HfRh is metallic, so its bandgap is 0 eV.

HfS1.66Se0.34 is characterized by a bandgap of 1.73 eV.

HfS1.6Se0.4 is a semiconductor with a bandgap of about 1.73 eV.

CuGe₂Hf is a metal, with no bandgap.

Another example is CsHf0.5W1.5O6, with a bandgap of approximately 3.5 eV.

The conduction band of K₄Hf₃Se₁₄ lies about 2.02 eV above its valence band.